Pb2GeS4 has a 2.29 eV band gap.

For Y2S3, E_g = 2.58 eV.

La3Ge2S8I is a wide-gap material. Its band gap is 3.1 eV.

Sn2SbS1.8Se0.2I3 possesses a band gap of about 1.6 eV.